Band gap
- nickelous bromide (NiBr2): 3.5 eV
- TlPb2Br0.5I4.5: 2.39 eV